La3WO6Cl3 has a 3.84 eV band gap. The band gap of YBa2Cu3O6 is about 1.7 eV.